The valence and conduction bands of Li0.062Ni0.938O are separated by 3.89 eV. Ni2MnGa is a metal (Eg = 0 eV). Ni3Sn4 is a metal, with no band gap. Ni0.5Zn0.5Fe2O4 is characterized by a band gap of around 2.02 eV. Eg(nickel(II) fluoride) = 9.0 eV. La2Ni2In has no band gap: it is a metal. What is the band gap of Cu0.8Ni0.2? It has none, as it is a metal. Sn0.97Ni0.03O2 has a 3.76 eV band gap. YbNi4P2 is a metallic conductor, and has no band gap. LaNi2P2 is a metal (Eg = 0 eV).